Experimental results

As measured, CaNdGa3O7 (P-421m, 295 K) is found to have an elastic constant C11 of 169 GPa.